| Crystal | Band gap (eV) |
|---|---|
| AgMg | 0 |
| LaAg | 0 |
| AgAl0.2Ga0.8O2 | 2.31 |
| silver bismuthate (AgBiO3) | 0.87 |
| AgGaO2 (β) | 2.18 |
| silver bismuth ditelluride | 0.3 |